Eg(PbGd2Te4) = 0.46 eV.

The accepted value for the band gap of PbSeO3 is about 3.17 eV.

Another example is Pb19As26S58, with a band gap of around 1.59 eV.

Pb7Sb8S19 is a semiconductor whose band gap is 1.4 eV.

The accepted value for the band gap of PbGa4S7 is about 3.08 eV.

PbI2 possesses a band gap of 2.32 eV.